Table 1. Band-gap energy of some solids
Material	$E_g$ (eV)
ZnSnP2 (chalcopyrite)	1.66
ZnBi12O20	2.69
Mn0.55Zn0.45GeN2	2.6
ZnPS3	3.4